{"formula": "Al0.857In0.143N (P63mc, film, spectroscopic ellipsometry, in the basal plane, 300 K)", "source": "measured", "band gap [eV]": 4.57}
{"formula": "GaSb (F-43m, zinc blende, optical absorption, 300 K)", "source": "measured", "band gap [eV]": 0.72}
{"formula": "FeS (P-62c, hexagonal troilite)", "source": "measured", "band gap [eV]": 0.04}
{"formula": "TiO2 (I41/amd, nanostructure, anatase, UV-Vis absorption)", "source": "measured", "band gap [eV]": 3.1}
{"formula": "LiTaO3 (R3c, optical absorption edge)", "source": "measured", "band gap [eV]": 4.64}
{"formula": "Zn0.9Ga0.1N0.1O0.9 (P63mc, diffuse reflectance)", "source": "measured", "band gap [eV]": 2.82}
{"formula": "Cu2O (Pn-3m, cuprite)", "source": "measured", "band gap [eV]": 2.17}
{"formula": "As2S3 (P21/c, monoclinic alpha (orpiment), optical absorption (earlier work))", "source": "measured", "band gap [eV]": 2.7}
{"formula": "Zn0.71Mg0.29O (P63mc, film, room-temperature ellipsometry)", "source": "measured", "band gap [eV]": 4.1}
{"formula": "Tl2Te3 (C2/c, conductivity and Hall effect)", "source": "measured", "band gap [eV]": 0.7}
{"formula": "CsErZnSe3 (Cmcm, (010) face, single-crystal optical absorption)", "source": "measured", "band gap [eV]": 2.63}
{"formula": "BeTe (F-43m, zincblende)", "source": "measured", "band gap [eV]": 2.7}
{"formula": "Al0.85Ga0.15As0.56Sb0.44 (F-43m, photoluminescence, 8 K)", "source": "measured", "band gap [eV]": 1.55}
{"formula": "LaTaO2N (Imma, powder, orthorhombic perovskite, diffuse reflectance spectroscopy)", "source": "measured", "band gap [eV]": 1.9}
{"formula": "Na2SrSnS4 (R3c, powder, optical absorption edge)", "source": "measured", "band gap [eV]": 3.12}
{"formula": "ScNiSb (F-43m, Arrhenius fit of resistivity)", "source": "measured", "band gap [eV]": 0.38}
{"formula": "SrS (Fm-3m, an indirect gap, at an unstated temperature)", "source": "measured", "band gap [eV]": 4.32}
{"formula": "La3CuGeS7 (P63)", "source": "measured", "band gap [eV]": 2.57}
{"formula": "Ti0.949Mg0.051O2 (I41/amd, nanostructure, diffuse reflectance)", "source": "measured", "band gap [eV]": 3.08}
{"formula": "LaMg6Ga6S16 (P-6, powder, hexagonal, UV-vis-NIR diffuse reflectance)", "source": "measured", "band gap [eV]": 3.0}
{"formula": "Ni0.968Nb0.032O (R-3m, film, optical transmittance)", "source": "measured", "band gap [eV]": 3.6}
{"formula": "CdGa4Sb4Te (F-43m, handbook value, 300 K)", "source": "measured", "band gap [eV]": 0.8}
{"formula": "Ca0.9975Pb0.0025ZnGe2O6 (C2/c, UV-visible absorption of a dilute powder suspension)", "source": "measured", "band gap [eV]": 4.19}
{"formula": "In4Se3 (Pnnm, optical measurement)", "source": "measured", "band gap [eV]": 0.62}
{"formula": "Ca5As2(NH)2 (Pbam, powder, UV-vis reflectance)", "source": "measured", "band gap [eV]": 2.01}
{"formula": "TbScO3 (Pnma, film, ellipsometry)", "source": "measured", "band gap [eV]": 5.61}
{"formula": "Sr3Sc2Ag2Se2O5 (I4/mmm, polycrystal, diffuse reflectance, 295 K)", "source": "measured", "band gap [eV]": 2.4}
{"formula": "La2NiMnO6 (P21/c, ceramic, monoclinic B-site ordered double perovskite, UV-visible absorption)", "source": "measured", "band gap [eV]": 1.42}
{"formula": "Ga0.49In0.51P (F-43m, zincblende alloy, photoluminescence)", "source": "measured", "band gap [eV]": 1.95}
{"formula": "GeS0.07Se0.93 (Pnma, diffuse reflectance)", "source": "measured", "band gap [eV]": 1.23}
{"formula": "SrTiO3 (Pm-3m, film, cubic perovskite, UV-Vis absorption)", "source": "measured", "band gap [eV]": 3.21}
{"formula": "InAs0.775Sb0.225 (F-43m, photoreflectance, 10 K)", "source": "measured", "band gap [eV]": 0.26}